Some typical values of the band gap are 0 eV for Y2O2Bi, 4.1 eV for bismuth orthogermanate, 1.25 eV for Ag2BiO3, 1.76 eV for BiOBr0.375I0.625, 0.89 eV for Sr3.00N0.97O0.050Bi1.060, 4.18 eV for LiNb0.25Ta0.75O3, 0 eV for BaPb0.75Bi0.25O3, 2.48 eV for PbSbO2I, 3.3 eV for Sb5O7I and 0 eV for Bi3Re3O11.